Laboratory data

Gd2O3 (Ia-3, 293 K) was studied experimentally, and its unit cell equals a = 10.811 Å, 15.80 Å³ per atom.
VPtSi (Pnma, powder) was studied experimentally, and its unit cell equals a = 6.172 Å, b = 3.81 Å, c = 7.218 Å.
CeRh3 (Pm-3m) was studied experimentally, and its unit cell equals a = 4.023 Å, 16.28 Å³ per atom.
CuSiH2O4 (R-3) was studied experimentally, and its unit cell equals a = 14.566 Å, c = 7.778 Å, 9.92 Å³ per atom.